- NiMnSb (F-43m): unit cell (lab-measured) a = 5.929 Å
- LiCo0.981Ca0.019O2 (R-3m): unit cell (lab-measured) a = 2.817 Å, c = 14.068 Å
- Sr2ZnWO6 (P21/c, powder): unit cell (lab-measured) a = 5.632 Å
- Sb3Au (Im-3m): unit cell (lab-measured) a = 6.08 Å, 28.09 Å³ per atom
- Rb2CdO2 (Pbcn): unit cell (lab-measured) a = 10.45 Å
- HfVF6 (Fm-3m): unit cell (lab-measured) a = 8.042 Å, 16.25 Å³ per atom
- LaYbO3 (Pna21): unit cell (lab-measured) a = 6.01 Å, b = 5.81 Å, c = 8.39 Å, 14.65 Å³ per atom
- SmMnB4 (Pbam): unit cell (lab-measured) a = 5.981 Å, b = 11.569 Å, c = 3.474 Å, 10.02 Å³ per atom
- LuHg3 (P63/mmc, powder): unit cell (lab-measured) a = 6.465 Å, c = 4.848 Å
- ZrHg3Se2Cl6 (P21/c): unit cell (lab-measured) 27.17 Å³ per atom
- FeSb2 (Pnn2): unit cell (lab-measured) a = 5.833 Å, b = 6.538 Å, c = 3.197 Å, 20.32 Å³ per atom
- TlZnP3O9 (Pbcm): unit cell (lab-measured) a = 5.119 Å, b = 11.882 Å, c = 12.983 Å, 14.10 Å³ per atom
- Rb2CuCl4 (Cmce, powder, 295 K): unit cell (lab-measured) b = 7.198 Å
- La2Si2O7 (P41): unit cell (lab-measured) a = 6.838 Å, c = 24.736 Å, 13.14 Å³ per atom
- CuFe2Ge2 (Pmma, powder, 295 K): unit cell (lab-measured) a = 4.977 Å, b = 3.966 Å, c = 6.791 Å
- Pr2O3 (P321): unit cell (lab-measured) a = 3.85 Å, c = 6 Å, 15.40 Å³ per atom